For YRu4P12, the bandgap is zero.

YAl2Si2 has a bandgap of 0 eV. It is a metal.

Pd2YSn is metallic, so its bandgap is 0 eV.

For YCoC, the bandgap is zero.

Y6Ge2.5S14 is a semiconductor with a bandgap of 1.71 eV.

Y2Ir2O7 has a 0.4 eV bandgap.

Rh2Y3 is a metal (E_g = 0 eV).

What is the bandgap of Rh3Y7? It has none, as it is a metal.

Another example is YCuTe2, with a bandgap of 0.6 eV.

What is the bandgap of Y2O3? It is around 5.6 eV.